Values from experiment

compound	unit cell (measured)
LuAl2 (Fd-3m, powder)	a = 7.744 Å
C3H3I (P-1, 154 K)	13.66 Å³ per atom
ZrFe0.2Co1.8 (Fd-3m)	a = 6.971 Å
Hg2MoO4 (P21/c)	a = 5.113 Å, b = 9.018 Å, c = 10.86 Å
VCr2C2 (Cmcm)	a = 2.854 Å, b = 9.284 Å, c = 6.999 Å, 9.27 Å³ per atom
FeCoNiPt (Fm-3m)	a = 3.692 Å
EuZnAsF (P4/nmm, powder, ZrCuSiAs-type (1111) tetragonal, 1.5 K)	a = 4.085 Å, c = 9.046 Å
UGeO4 (I41/a)	a = 5.084 Å, c = 11.226 Å, 12.09 Å³ per atom